| Crystal | Band gap (eV) |
|---|---|
| Eu(MgBi)2 | 0.3 |
| EuMn2P2 | 0.68 |